Measured properties

Co3Sn1.15In0.85S2 (R-3m) | experimental | unit cell a = 5.325 Å, c = 13.43 Å